| Compound | Eg (eV) |
|---|---|
| Re6S8Br2 | 1.7 |
| mercury(II) bromide iodide (HgIBr) | 2.7 |
| rubidium hexabromotellurate(IV) (Rb2TeBr6) | 2.19 |
| BiOBr0.875I0.125 | 2.0 |
| sodium bromate | 4.85 |
| Cs2Sn2IBr5 | 1.71 |